HgIn2Te4
Band gap: 0.86 eV

Pd3Te
Band gap: 0 eV

GaTe0.65Se0.35
Band gap: 1.8 eV

Pb0.8Sn0.2Te
Band gap: 0.2 eV